Some typical values of the band gap are 2.58 eV for Ho₂S₃, 0 eV for Ho, 2.12 eV for CsZnHoTe₃, 3.79 eV for HoVO₄, 1.69 eV for AgIO₄, 3.0 eV for AgI (wurtzite), 1.0 eV for NbI₅, 6.2 eV for KI, 2.31 eV for AsI₃(S₈)₃ and 3.96 eV for Sn(IO₃)₄.